Cs₂SnI₃Br₃
Gap: 1.43 eV

Cs3Sb0.48Bi1.52Cl9
Gap: 2.88 eV

cesium fluoride (CsF)
Gap: 9.9 eV

caesium bismuth bromide (Cs₃Bi₂Br₉)
Gap: 2.54 eV

caesium lithium molybdate
Gap: 4.2 eV

Cs₂SnI₂Cl₂
Gap: 2.62 eV

CsZn0.25W1.75O6
Gap: 3.5 eV

caesium bismuthide
Gap: 0.5 eV

Cs₂HgGe₃S₈
Gap: 3.27 eV

Cs2SnCl4.86Br1.14
Gap: 4.03 eV